Experimental results

As measured, CrNiP (Pnma, with 9.7% by weight of a second CrNiP phase, at 4.2 K, from an Arrott plot of magnetisation, on a polycrystal) is found to have a net moment of 0.816 μB per formula unit.
Fe3O4 (Fd-3m, on a bulk sample) was studied experimentally, and its net moment equals 4.07 μB per formula unit.
UFe4P12 (Im-3, by high-field magnetisation) was studied experimentally, and its net moment equals 1.3 μB per formula unit.
ScFe2 (P63/mmc, at 4.2 K, by magnetometry) was studied experimentally, and its net moment equals 2.9 μB per formula unit.
YFe3 (R-3m, at a low temperature) was studied experimentally, and its net moment equals 4.88 μB per formula unit.
As measured, Fe3P (I-4, extrapolated to 0 K, from the saturation magnetisation, on bulk and powder samples) is found to have a net moment of 5.52 μB per formula unit.
LaMnSi2 (Cmcm, extrapolated to infinite field, at 4.2 K, by magnetic measurements, on a polycrystal) was studied experimentally, and its net moment equals 1.8 μB per formula unit.
GdFe2 (Fd-3m, at 5 K, by SQUID magnetometry, on a polycrystal) was studied experimentally, and its net moment equals 3.93 μB per formula unit.
HoB2 (P6/mmm, in a field of 5 T, at 2 K, by magnetisation, on a single crystal) was studied experimentally, and its net moment equals 9.01 μB per formula unit.
Sr2FeMoO6 (I4/mmm, give or take 0.1, with Fe on 4.7% of the Mo sites, at 5 K, by SQUID magnetometry, on a polycrystal) was studied experimentally, and its net moment equals 3.8 μB per formula unit.
As measured, Eu2In (Pnma, a lower bound, at 5 K, by magnetisation in high fields, on a polycrystal) is found to have a net moment of 14.4 μB per formula unit.
GdRh2 (Fd-3m, roughly, by magnetic measurements) was studied experimentally, and its net moment equals 7 μB per formula unit.